CeIr3
Bandgap: 0 eV

Ce2SiS5
Bandgap: 2.34 eV

CePt3Si
Bandgap: 0 eV

CeRu4As12
Bandgap: 0.1 eV

Ce2TeO2
Bandgap: 2.1 eV

CeNbO4
Bandgap: 3.25 eV